- LaPt4Ge12 (Im-3, by resistivity and heat capacity, on a single crystal): superconducting temperature (experimental) 8.2 K